For Co2GeO4, the band gap is 3.16 eV.

Consider Na2La2Ti3O10, which has a band gap of about 3.5 eV.